| Crystal | Band gap (eV) |
|---|---|
| K2Au2SnS4 | 2.78 |
| SnBr2 | 3.4 |
| Sn3O4 | 2.9 |
| Cs2SnCl2.57Br3.43 | 3.51 |